Gap
- LaOCuS: 3.1 eV
- copper divanadate: 2.2 eV
- Cu0.88Ag0.1InTe2: 0.96 eV
- copper diphosphide (CuP₂): 1.55 eV